Cs₄GeP₄Se₁₂
Bandgap: 2.0 eV

PbSe0.5Te0.5
Bandgap: 0.3 eV

Cu₂ZnSiSe₄
Bandgap: 2.2 eV

Ba₄SiSb₂Se₁₁
Bandgap: 1.43 eV

RuSe₂
Bandgap: 0.9 eV

CsCuPSe₃
Bandgap: 2.44 eV

Tb₄O₄Se₃
Bandgap: 1.38 eV

HgIn₂Se₄
Bandgap: 1.45 eV

Pb₂VO₂(SeO₃)₂Cl
Bandgap: 2.41 eV

Pd₄Se
Bandgap: 0 eV